The band gap of cobalt monoaluminide is 0 eV, as it is metallic. The band gap of Y₃Co is 0 eV, as it is metallic. For CeCo₂Si₂, the band gap is zero. Co(SbO₃)₂ is a semiconductor. Its band gap is around 1.82 eV.